EuPt4Ge12 has a band gap of 0 eV. It is a metal. How wide is the band gap in cesium hexaiodoplatinate(IV) (Cs2PtI6)? It's 1.3 eV.